Laboratory data

| composition | unit cell, experimental |
|---|---|
| CaPAu (P63/mmc) | a = 4.245 Å, c = 7.87 Å, 20.47 Å³ per atom |
| InPt3 (Pm-3m) | a = 3.988 Å, 15.86 Å³ per atom |